compound	unit cell (measured)
HgP14Pb (Pnma)	a = 12.8 Å, b = 9.93 Å, c = 10.71 Å, 21.27 Å³ per atom
AlH14SClO11 (P21/c, 296 K)	9.12 Å³ per atom
V5B6 (Cmmm)	a = 2.974 Å
Cu2O (Pn-3m, film)	a = 4.27 Å
C8H9Cl2NO4 (P-1, 303 K)	10.96 Å³ per atom
CdH8C4Cl2O2 (C2/c, 295 K)	11.65 Å³ per atom
Ba2YOsO6 (Fm-3m, powder, cubic ordered double perovskite, 3.5 K)	a = 8.344 Å
NaBi(WO4)2 (I41/a, 298 K)	c = 11.509 Å
CaPC2O9 (Pna21, 293 K)	a = 23.221 Å, b = 5.819 Å, c = 12.042 Å, 15.65 Å³ per atom
LaNb0.8As0.2O4 (C2/c, 295 K)	b = 11.646 Å
PrFe4Sb12 (Im-3)	a = 9.135 Å
MoS1.8Se0.2 (P63/mmc)	c = 12.37 Å
Ni2C5Cl4O2 (P-1)	19.71 Å³ per atom
LaIn2Pd (Cmcm)	a = 4.638 Å, b = 10.743 Å, c = 7.464 Å
Cs2TiI6O18 (R-3, 296 K)	a = 11.673 Å, c = 11.64 Å, 16.96 Å³ per atom
CeSi2 (I41/amd)	a = 4.156 Å, c = 13.84 Å
Na2AuAs (Cmcm)	c = 5.76 Å
LiNb0.5Ta0.5O3 (R3c)	a = 5.153 Å, c = 13.778 Å
Cs2Li14Tb3O14 (Immm)	a = 7.404 Å, b = 7.926 Å, c = 12.935 Å, 11.50 Å³ per atom
NiFe2O4 (Fd-3m, powder)	a = 8.321 Å
SmRu4Sn6 (I-42m)	c = 9.777 Å
Pb0.4Ca0.3Sr0.3MoO4 (I41/a)	a = 5.381 Å, c = 11.94 Å
U (Cmcm, 300 K)	a = 2.854 Å, b = 5.869 Å, c = 4.955 Å
BaBrF (P4/nmm)	c = 7.441 Å